| Compound | $E_g$ (eV) |
|---|---|
| Ce₂C₃ | 0 |
| CeRuSiH | 0 |
| Ce₄Se₃O₄ | 1.69 |
| CePd₂Ga | 0 |